Band gap
- Cu3AsS3: 1.0 eV
- ScTlS2: 1.51 eV
- Ba2ZnS3: 3.18 eV
- Cu2SrSiS4: 3.04 eV
- Li4CdSn2S7: 2.59 eV
- Na2BaSnS4: 3.27 eV
- Li2CoSnS4: 2.42 eV
- Pd16S7: 0 eV
- CaAl2S4: 4.63 eV
- Pu3S4: 0.5 eV